Sr3Fe2Cl2O5 exhibits a band gap of about 2.2 eV. SrAl12O19 exhibits a band gap of approximately 7.6 eV. SrZnSiSe4 is characterized by a band gap of 1.93 eV. The band gap in Sr(ZnSb)2 amounts to approximately 0.27 eV. SrZnSnSe4 is a semiconductor. Its band gap is 2.14 eV. Take the band gap of Sr2SnS5 to be about 2.38 eV. Bi3Sr is metallic, so its band gap is 0 eV. The valence and conduction bands of Sr2Ti0.6Mn0.4O4 are separated by around 1.8 eV. Consider Sr2GeGa2S6O, which has a band gap of about 3.15 eV. Sr3Ti2O7 has a 3.2 eV band gap.